| Material | Forbidden gap (eV) |
|---|---|
| lithium gallium selenide | 3.57 |
| GaP0.2As0.8 | 1.65 |
| CuGa0.95In0.05Se2 | 1.65 |
| copper thiogallate | 2.43 |